Band gap
- HfSiS: 0 eV
- HfS1.66Se0.34: 1.73 eV
- lead hafnium oxide (PbHfO3): 3.4 eV
- Pd2HfIn: 0 eV
- BaHf0.45Zr0.55S3: 1.88 eV
- HfRh3: 0 eV
- HfOs2: 0 eV
- hafnium(IV) nitride: 1.8 eV
- HfGe: 0 eV
- BaHf0.176Zr0.824S3: 1.88 eV